gallium telluride (GaTe)
Forbidden gap: 1.66 eV

Ba₂TeO
Forbidden gap: 2.93 eV

Ga2Se1.2Te1.8
Forbidden gap: 1.3 eV

copper indium telluride
Forbidden gap: 0.95 eV